$E_g$(KH3(SeO3)2) = 4.88 eV.

The valence and conduction bands of KPb2C2O6F are separated by about 3.9 eV.

KNb3O8 ($E_g$ = 3.7 eV) is a wide-gap material.

KBiP2S6 is characterized by a band gap of 2.3 eV.